B4NdRh4 is a metal ($E_g$ = 0 eV). Nb3B4 has a band gap of 0 eV. It is a metal. The accepted value for the band gap of boron sulfide (B2S3) is 3.7 eV. Ga0.997B0.003Se's band gap is approximately 1.96 eV. Ruthenium diboride has no band gap: it is a metal. Molybdenum borosilicide (Mo5SiB2) has a band gap of 0 eV. It is a metal.